The forbidden gap in Tl2Ge2S5 amounts to 2.6 eV. For Na2In2GeS6, the forbidden gap is 3.17 eV.